Some typical values of the energy gap are 1.72 eV for AgSbS2, 1.5 eV for BiAgOS, 1.41 eV for CsCu5S3, 2.44 eV for Cu3NbS3.4Se0.6, 1.38 eV for RuS1.96 and 0.89 eV for BiCuOS0.5Se0.5.